Bandgap
- Ti₄MnBi₂: 0 eV
- MnCdTe₂: 2.1 eV
- Li₂MnO₃: 2.17 eV
- MnAs₃H₄S₆N: 2.08 eV
- MnTa₄S₈: 0 eV
- SrMnGe₂O₆: 3.39 eV
- Pr0.5Sr0.5MnO3: 0.3 eV
- MnO₂ (β): 0.26 eV
- manganous oxide (MnO): 3.6 eV
- manganese bismuth (MnBi): 0 eV